ZrTiO₄ is a wide-gap material whose band gap is 3.65 eV. La₄Se₃O₄'s band gap is 1.89 eV.